LaFe4P12 is metallic, so its band gap is 0 eV. BaFe2(PO4)2 has a band gap of around 1.5 eV. With a band gap of approximately 0.68 eV, TlFeSe2 is a semiconductor. The valence and conduction bands of YFeO3 are separated by approximately 2.6 eV. What is the band gap of FeB? It has none, as it is a metal. GaFeO3 is known to have a band gap of around 2.7 eV. Ca3Fe2Cl2O5 is characterized by a band gap of 2.08 eV. The band gap is 1.18 eV in FeSi4P4, against 0.85 eV in FeSi2. For Co2FeGa, the band gap is zero.